Experimental results

composition	band gap (experimental) [eV]
BaZrS3 (Pnma, film, orthorhombic distorted perovskite, UV-vis absorption)	1.82
Bi4O7 (P-1, optical gap quoted from earlier work)	1.89
Al1.36Ga0.64O3 (R-3c, XPS energy-loss onset)	7.3
Sb2Te3 (R-3m, surface, layered quintuple-layer structure, scanning tunneling spectroscopy)	0.2
InAgS2 (Pna21, film, 110 nm, optical band gap)	2.1
Cu2SiS3 (Cc, powder)	2.56
BiIO4 (Pca21, nanostructure, UV-vis diffuse reflectance)	3.3
EuH2 (Pnma, optical absorption)	1.85